For Nb2O5, Eg = 3.4 eV. What is the band gap of Nb3Te? It has none, as it is a metal. It takes approximately 3.1 eV to lift an electron across the band gap of Bi3TiNbO9. The valence and conduction bands of Sr2YNbO6 are separated by around 3.9 eV. Take the band gap of Nb3Br8 to be 0.37 eV. Nb5Sb4 is a metallic conductor, and has no band gap.